Laboratory data

By experiment, one obtains for SrFeO3 (Pm-3m, film, cubic perovskite) a highest zone-centre phonon of 578 cm⁻¹.
Measurements on AgGaSe2 (I-42d) yield a highest zone-centre phonon of 254.8 cm⁻¹.
By experiment, one obtains for CrSiTe3 (R-3, at a low temperature, by Raman spectroscopy, on a single crystal) a highest zone-centre phonon of 518 cm⁻¹.
Measurements on CsAgF3 (I4/mcm, powder, tetragonal distorted perovskite, 300 K) yield a highest zone-centre phonon of 477 cm⁻¹.
By experiment, one obtains for FeSi (P213, cubic B20, 4 K) a highest zone-centre phonon of 454 cm⁻¹.
Measurements on YVO4 (I41/amd) yield a highest zone-centre phonon of 892 cm⁻¹.
Measurements on NaLaNb2O7 (I4/mmm, powder) yield a highest zone-centre phonon of 930 cm⁻¹.
Measurements on MoTe2 (P63/mmc) yield a highest zone-centre phonon of 290 cm⁻¹.